| Material | Bandgap (eV) |
|---|---|
| NaSn2As2 | 0 |
| Na2Ga2SnS6 | 2.29 |